| Crystal | Bandgap (eV) |
|---|---|
| HgS | 2.0 |
| Hg4K | 0 |
| Hg4BiSe2Cl5 | 2.53 |
| CaHg5 | 0 |
| PbHg3Ti4O12 | 2.12 |
| HgIBr | 2.7 |